Task: give the experimental result for SbPd2 (Cmc21).
Answer: unit cell a = 3.354 Å, b = 17.444 Å, c = 6.909 Å

Task: give the experimental result for Fe34Co3Ni3 (Im-3m).
Answer: unit cell a = 2.871 Å

Q: What unit cell has been measured for Re3N (P-6m2)?
A: a = 2.811 Å, c = 7.154 Å.

Task: give the experimental result for UAs2 (P4/nmm, tetragonal anti-Cu2Sb type).
Answer: unit cell c = 8.125 Å